With a band gap of 4.74 eV, samarium oxide chloride (SmOCl) is a wide-gap material.

SrTa₂O₆ (orthorhombic) is a wide-gap material. Its band gap is about 4.4 eV.

What is the band gap of La₅Cu₆O₄S₇? It is 2.0 eV.

Scandium orthophosphate has a 7.2 eV band gap.